Values from experiment

composition, source, unit cell
"TaC (Fm-3m, powder, rock salt, 300 K)", experimental, a = 4.46 Å
Hf0.982Co0.018S2 (P-3m1), experimental, c = 5.87 Å
TbFeAl (P63/mmc), experimental, "a = 5.4 Å, c = 8.75 Å"
"Ca3Ti2O7 (Cmc21, 300 K)", experimental, c = 5.42 Å
"Gd2NCl3 (Pbcn, powder)", experimental, c = 6.14 Å
"C4H3F2O3 (P21/c, 293 K)", experimental, 10.5 Å³ per atom
Cd0.77Sr0.23F2 (Fm-3m), experimental, a = 5.49 Å
"C7H7MnN7O (Cc, 100 K)", experimental, 11.0 Å³ per atom
Ag7Zr6F31 (R-3), experimental, "a = 14.01 Å, c = 9.79 Å"
"MoH5C6O3F3 (C2/c, 123 K)", experimental, 10.9 Å³ per atom
Al1.974Fe0.026SiO5 (Pnnm), experimental, a = 7.79 Å
"Nd2Zr2O7 (Fd-3m, powder, cubic pyrochlore, 300 K)", experimental, a = 10.68 Å
"Mn0.9Co2.1TeO6 (R-3, 295 K)", experimental, "a = 8.69 Å, c = 10.54 Å"
Ti0.834Zr0.264Al0.902 (P4/mmm), experimental, c = 4.1 Å
"H2C6S3N3 (P21/c, 95 K)", experimental, 13.3 Å³ per atom
"La2Co3Ge5 (Ibam, powder, orthorhombic U2Co3Si5 type)", experimental, "a = 9.88 Å, b = 11.98 Å, c = 5.94 Å"
CaV2CuO7 (P2/c), experimental, 13.7 Å³ per atom
"VBr3 (R-3, rhombohedral BiI3 type, hexagonal setting, 300 K)", experimental, "a = 6.38 Å, c = 18.44 Å"
"C10H8BCl2N2 (P-1, 100 K)", experimental, 11.2 Å³ per atom
"CuB2S4O16 (P-1, 300 K)", experimental, 11.7 Å³ per atom
"Tb3Co3.25Al0.75 (Cmcm, 298 K)", experimental, "a = 4.09 Å, b = 10.13 Å, c = 12.99 Å"
Li2ZrTeO6 (R3), experimental, "a = 5.17 Å, c = 13.85 Å, 10.7 Å³ per atom"
"PrW2O9 (P21/m, 296 K)", experimental, 14.6 Å³ per atom
"H2RuC3Cl2O4 (P21/c, 120 K)", experimental, 15.4 Å³ per atom
"Mn2.8Pt0.2In (P-43m, cubic gamma-brass structure, 300 K)", experimental, a = 9.45 Å
Mo8O23 (P2/c), experimental, 14.1 Å³ per atom
K6Ti2O7 (P21/c), experimental, 19.2 Å³ per atom
NaLiTe (Pnma), experimental, "a = 7.74 Å, b = 4.62 Å, c = 8.41 Å, 25.1 Å³ per atom"
Tb4PtGa12 (Im-3m), experimental, a = 8.59 Å
"Eu3InP3 (Pnma, 140 K)", experimental, "a = 12.65 Å, b = 4.27 Å, c = 13.56 Å, 26.2 Å³ per atom"
NaCa4Si8H16O28F (Pnnm), experimental, "a = 8.88 Å, b = 8.88 Å, c = 15.79 Å, 10.7 Å³ per atom"
PuClO (P4/nmm), experimental, "a = 4.01 Å, c = 6.79 Å, 18.2 Å³ per atom"